Ti₂Rh is a metal, with no energy gap.

The energy gap of PRhTa is 0 eV, as it is metallic.

What is the energy gap of LuRh₂? It has none, as it is a metal.

EuRhIn is a metal, with no energy gap.